Band-gap energy
- Ca5Ga2Sb6: 0.43 eV
- Ca2GeGa2S6O: 3.15 eV
- CuGaS0.5Se1.5: 1.87 eV
- ZnGa2GeN4: 3.02 eV
- Cu0.645Ga0.615Ge0.38S2: 2.28 eV
- ZnGa2Se4: 2.2 eV